Laboratory data

According to lab measurements, YbCo2 (Fd-3m, powder) has a unit cell of a = 7.115 Å.
According to lab measurements, KVO3 (Pbcm) has a unit cell of a = 5.176 Å, b = 10.794 Å, c = 5.68 Å, 15.87 Å³ per atom.
According to lab measurements, SrC3O6 (P21/c) has a unit cell of 13.12 Å³ per atom.
In the laboratory, C5H3ClNS (P-1, 153 K) shows a unit cell of 12.72 Å³ per atom.
According to lab measurements, Ag4Bi3I13O36 (R3c, 293 K) has a unit cell of a = 21.95 Å, c = 13.442 Å, 16.69 Å³ per atom.
In the laboratory, Tl4Pd3Cl10 (I-42d) shows a unit cell of a = 15.956 Å, c = 14.146 Å, 26.48 Å³ per atom.
According to lab measurements, MgGa (I41/a) has a unit cell of a = 10.53 Å, c = 5.53 Å, 19.16 Å³ per atom.
In the laboratory, KTeOF3 (P42/n) shows a unit cell of a = 10.08 Å, c = 7.896 Å, 16.71 Å³ per atom.
According to lab measurements, C18H12F6N2 (P-1, 90 K) has a unit cell of a = 9.616 Å, b = 9.852 Å, c = 18.004 Å.
According to lab measurements, V4AlC2.69 (P63/mmc) has a unit cell of a = 2.93 Å, c = 22.745 Å.
According to lab measurements, Cu2O (Pn-3m) has a unit cell of a = 4.27 Å, 12.97 Å³ per atom.
In the laboratory, Ce2O2CN2 (P-3m1, powder) shows a unit cell of c = 8.361 Å.
In the laboratory, PbBiO2Br (I4/mmm) shows a unit cell of a = 3.982 Å, c = 12.766 Å.
In the laboratory, CdH6C2SNCl (P21/c, 300 K) shows a unit cell of 11.83 Å³ per atom.
In the laboratory, Zn4B6O13 (I-43m, 80 K) shows a unit cell of a = 7.473 Å, 9.07 Å³ per atom.
In the laboratory, LiB6H6 (Pa-3, 293 K) shows a unit cell of a = 9.577 Å, 8.45 Å³ per atom.
In the laboratory, MgCr2O4 (Fd-3m) shows a unit cell of a = 8.333 Å, 10.33 Å³ per atom.
According to lab measurements, C7H11Cl2N2 (P-1, 295 K) has a unit cell of 10.56 Å³ per atom.
According to lab measurements, WP2 (C2/m, alpha, monoclinic OsGe2-type) has a unit cell of a = 8.49 Å, b = 3.162 Å, c = 7.456 Å.
According to lab measurements, SrSbAu (P63/mmc) has a unit cell of a = 4.672 Å, c = 8.696 Å, 27.40 Å³ per atom.
In the laboratory, Sm2Fe15Ga2 (R-3m) shows a unit cell of a = 8.619 Å, c = 12.54 Å.
In the laboratory, NbCd3 (Pm-3m) shows a unit cell of a = 4.215 Å, 18.72 Å³ per atom.
In the laboratory, ZnAu3 (I41/acd) shows a unit cell of a = 5.586 Å, c = 33.4 Å, 16.28 Å³ per atom.
In the laboratory, Al2Fe2Bi2O9 (Pbam) shows a unit cell of a = 7.861 Å, b = 8.275 Å, c = 5.854 Å.
In the laboratory, PdSe2Cl6 (C2/c) shows a unit cell of 26.91 Å³ per atom.
According to lab measurements, C10H8O3 (P-1, 100 K) has a unit cell of 9.36 Å³ per atom.
According to lab measurements, BaP2O6 (P212121, 293 K) has a unit cell of a = 4.498 Å, b = 8.338 Å, c = 13.391 Å, 13.95 Å³ per atom.
According to lab measurements, BaFe1.91Mo0.09As2 (Fmmm, doped, orthorhombic, 30 K) has a unit cell of a = 5.596 Å, b = 5.56 Å, c = 12.984 Å.
In the laboratory, K5P2Au (P63/mmc) shows a unit cell of a = 5.636 Å, c = 18.716 Å, 32.18 Å³ per atom.
According to lab measurements, In0.64Ga0.36N (P63mc, wurtzite) has a unit cell of a = 3.409 Å, c = 5.513 Å.
In the laboratory, Li2NiO2F (Fm-3m) shows a unit cell of a = 4.075 Å.
In the laboratory, TbNiH3SO7 (P212121, 223 K) shows a unit cell of a = 6.168 Å, b = 6.515 Å, c = 13.264 Å, 10.25 Å³ per atom.